{"formula": "Fe (Fm-3m): Logarithmic volume derivative of the thermal expansion coefficient of fcc (gamma) iron at constant temperature, (d ln alpha / d ln V)_T (the Anderson-Grüneisen parameter), from volumes measured up to 168 kbar and 2000 K; positive means that the expansion coefficient falls as pressure compresses the crystal; uncertainty 0.5", "source": "lab-measured", "value [1]": 6.5}
{"formula": "RbTaO3 (Amm2, powder, 5 K): Relative permittivity of the unchanged orthorhombic Amm2 perovskite phase at 5 K, 1 MHz (reference for the P4mm and Pm-3m phases of the same ceramic)", "source": "lab-measured", "value [1]": 200}
{"formula": "GaN (P63mc, film, in the basal plane, 4.2 K): Approximate g factor of the paramagnetic hole spin on the neutral Mg acceptor in GaN, magnetic field perpendicular to c, at 2-5e19 Mg per cm3 (free electron: 2.0023)", "source": "lab-measured", "value [1]": 2}
{"formula": "W (Im-3m, body-centred cubic): B0' from static compression to 200 GPa", "source": "lab-measured", "value [1]": 4.53}
{"formula": "CsEuFe4As4 (P4/mmm, powder, tetragonal 1144 type, 300 K): B0', third-order Birch-Murnaghan fit of low-pressure tetragonal phase", "source": "lab-measured", "value [1]": 5.59}
{"formula": "GaSb (F-43m, polycrystal, 273 K): Bridgman parameter g = -(d ln kappa / d ln V) of the lattice thermal conductivity of as-crystallised polycrystalline GaSb at 273 K, under hydrostatic pressure of 0.15-0.35 GPa; positive means the conductivity rises on compression", "source": "lab-measured", "value [1]": 11}
{"formula": "Au (Fm-3m, fcc): K0' from Vinet fit with K0 fixed at 167 GPa", "source": "lab-measured", "value [1]": 5.9}
{"formula": "CuGeO3 (Pmma): Exponent alpha of the magnetic susceptibility, proportional to T^(-alpha) below 20 K, in CuGeO3 with 1% of the Cu (not Ge) replaced by Fe, where neither spin-Peierls nor antiferromagnetic order is seen down to 1.8 K", "source": "lab-measured", "value [1]": 0.35}
{"formula": "SiC (P63mc, 4-layer polytype, 295 K): transverse gauge factor (relative change of resistance per unit of in-plane tensile strain perpendicular to the current) of an n-type 4H-SiC epitaxial layer with 1e19 donors per cm3, in the wafer's plane, at room temperature", "source": "lab-measured", "value [1]": 35.4}
{"formula": "ReB2 (P63/mmc, powder, 298 K): Anisotropy of compression under hydrostatic pressure: axial modulus along c divided by that along a (above 1 means c shrinks less than a), from linearised third-order Birch-Murnaghan fits over 0 to 41.8 GPa at 25 degC", "source": "lab-measured", "value [1]": 1.74}
{"formula": "Au2S (Pn-3m, powder, cubic cuprite-type, 300 K): B0' from third-order Birch-Murnaghan fit, 0-8 GPa, Ne medium", "source": "lab-measured", "value [1]": 6.3}
{"formula": "MgSe (Fm-3m): Pressure derivative of the bulk modulus of rock-salt MgSe at zero pressure, B0' = dB/dP (positive: stiffens on compression), from a Birch fit with B0 = 62.8 GPa to volumes measured up to 146 GPa, a range that includes the continuous FeSi-type distortion above about 99 GPa", "source": "lab-measured", "value [1]": 4.1}
{"formula": "CN (Pnnm, powder): Pressure derivative of the bulk modulus, B' = dB/dP (±0.2; positive means stiffening under compression), of Pnnm CN: third-order Birch fit (B0 = 400 GPa) to volumes measured on decompression from 65 to about 12 GPa", "source": "lab-measured", "value [1]": 3.4}
{"formula": "BeTe (F-43m, powder): Volume of zinc-blende BeTe at the onset of its pressure-induced transition to the NiAs type, as a fraction of its zero-pressure volume (Vt/V0)", "source": "lab-measured", "value [1]": 0.715}
{"formula": "GaSb (F-43m, 298 K): Hydrostatic pressure derivative dB_S/dP of the adiabatic bulk modulus of zinc-blende GaSb, to 2 kbar at 25 degC; positive means stiffening under compression", "source": "lab-measured", "value [1]": 4.75}
{"formula": "Mg0.962Al0.098Si0.94O2.989 (Pnma, doped, orthorhombic distorted perovskite, 300 K): K'T0, BM3 fit", "source": "lab-measured", "value [1]": 3.85}
{"formula": "SnCl2 (Pnma, powder, cotunnite, 300 K): K0', third-order Birch-Murnaghan", "source": "lab-measured", "value [1]": 6.3}
{"formula": "TaC0.99 (Fm-3m, powder, rocksalt (B1), 296 K): (dKT/dP) at zero pressure, third-order Birch-Murnaghan fit", "source": "lab-measured", "value [1]": 6.1}
{"formula": "NiSi (Pmmn, polycrystal, 295 K): Pressure derivative of the bulk modulus K0' = dK/dP of Pmmn NiSi (positive: stiffens on compression), from a third-order Birch-Murnaghan fit to the cell volume from 0 to 44 GPa at room temperature (K0 = 162 GPa)", "source": "lab-measured", "value [1]": 4.6}
{"formula": "InCuTe2 (I-42d, powder, 299 K): Fractional coordinate x of the Te atom (the anion position parameter, 0.25 for no displacement) in chalcopyrite CuGa0.5In0.5Te2, that is CuInTe2 with half of the In replaced by Ga, at 26 °C", "source": "lab-measured", "value [1]": 0.2279}
{"formula": "Os (P63/mmc, powder, hcp, 300 K): K0', third-order Birch-Murnaghan fit to all data", "source": "lab-measured", "value [1]": 4}
{"formula": "SiC (P63mc, 4-layer polytype): Longitudinal gauge factor of heavily doped n-type 4H-SiC: fractional change of resistance per unit uniaxial (not biaxial) strain in the wafer plane, with current along the strain; negative means resistance falls under tension (400 x 10 um resistor; three other sizes gave -22.4 to -24.3; mobility and electron density not separated)", "source": "lab-measured", "value [1]": -26.5}
{"formula": "HgS (P3221): Pressure derivative of the bulk modulus of cinnabar, dB/dP (positive: it stiffens on compression), fitted together with B0 = 19.4 GPa to X-ray compression data up to 20 GPa", "source": "lab-measured", "value [1]": 11.1}
{"formula": "LaAlO3 (R-3c, polycrystal): Effective g factor of the single X-band EPR line of low-spin Ni3+ substituting for Al in LaAl1-xNixO3 ceramic (x up to 0.12); the line broadens below about 40 K, which is attributed to Jahn-Teller distortion of the Ni site", "source": "lab-measured", "value [1]": 2.148}